With a band gap of 1.3 eV, CeErS3 is a semiconductor. For ErNi0.96Sb, the band gap is around 0.1 eV. Er is a metal (E_g = 0 eV). ErMn6Sn6 is a metal (E_g = 0 eV). ErIr4B4 is metallic, so its band gap is 0 eV. ErMnO3 has a wider band gap (1.6 eV) than ErPdSb (0.28 eV). What is the band gap of MgEr2S4? It is approximately 2.38 eV. Dy2O3 is a wide-gap material. Its band gap is 5.0 eV. CsDyZnS3 is characterized by a band gap of 3.84 eV.